Cu3BiS3
Band gap: 1.2 eV

La4Ge3S6O6
Band gap: 3.67 eV

CeS
Band gap: 0 eV

P2Pd3S8
Band gap: 2.12 eV